Reported measurements

| composition | highest zone-centre phonon [cm⁻¹], experimental |
|---|---|
| Cu2CdSnTe4 (I-42m, powder) | 196 |
| LuPO4 (I41/amd) | 1069 |